| Material | Eg (eV) |
|---|---|
| SnS0.4Se1.6 | 1.41 |
| SnTa3 | 0 |
| SnS1.76Se0.24 | 1.95 |
| Li2CoSn3S8 | 1.36 |